Values from experiment

V3Si (Pm-3n, film) by measurement -> plasma energy 2.9 eV
KFe2As2 (I4/mmm, in the basal plane, 300 K) by measurement -> plasma energy 1.96 eV
IrTe2 (P-3m1, in the basal plane, 300 K) by measurement -> plasma energy 4.84 eV
CeRhIn4.655Sn0.345 (P4/mmm) by measurement -> plasma energy 3.6 eV
Nb3SiTe6 (Pnma, along a, 300 K) by measurement -> plasma energy 1.18 eV
La0.75Y0.25H2 (Fm-3m) by measurement -> plasma energy 4.1 eV
YB6 (Pm-3m) by measurement -> plasma energy 5.2 eV
NbSe2 (P63/mmc, along c) by measurement -> plasma energy 1.21 eV
MnNiSb (F-43m, 300 K) by measurement -> plasma energy 4.46 eV
ZrSiS (P4/nmm, in the basal plane, at 300 K, from a fit to optical conductivity, on a single crystal) by measurement -> plasma energy 2.98 eV
Mo (Im-3m, by Drude fit to optical constants) by measurement -> plasma energy 7.46 eV
CrFeAs (P-62m, in the basal plane, 6 K) by measurement -> plasma energy 1.46 eV
Pb (Fm-3m, from a Drude fit to permittivity) by measurement -> plasma energy 7.36 eV
PtSi (Pnma, film) by measurement -> plasma energy 3.69 eV
TaN1.02 (Fm-3m, film, 295 K) by measurement -> plasma energy 9.45 eV
CeIn7Pt2 (I4/mmm, in the basal plane, 300 K) by measurement -> plasma energy 4.91 eV